Energy gap
- CeInCu2: 0 eV
- Ga0.832In0.168As0.134Sb0.866: 0.56 eV
- Ag2In2GeSe6: 1.55 eV
- InRh2U2: 0 eV